Ta3Pt is a metal, with no bandgap. What is the bandgap of PtSc? It has none, as it is a metal. CePt2Sn2 has no bandgap: it is a metal. The bandgap of NbPtGe is 0 eV, as it is metallic. The bandgap of LaPt2Si2 is 0 eV, as it is metallic. For LaInPt, the bandgap is zero. LaPt3P is a metallic conductor, and has no bandgap. GaPt is a metallic conductor, and has no bandgap. Cu3Pt has no bandgap: it is a metal. PtTl2 is a metallic conductor, and has no bandgap.